SrGeO3 (Pm-3m) is characterized by a band gap of around 2.7 eV.

Another example is Y3Si5N9O, with a band gap of around 4.0 eV.

The valence and conduction bands of Ca2Sb2O2S3 are separated by around 2.36 eV.

Pb2Pd(SeO3)2Cl2 has a 1.96 eV band gap.

The valence and conduction bands of Cu2OSeO3 are separated by around 2.5 eV.

The valence and conduction bands of barium iridium trioxide are separated by 0.15 eV.